When NaS (P63/mmc) is measured, the unit cell is a = 4.494 Å, c = 10.228 Å.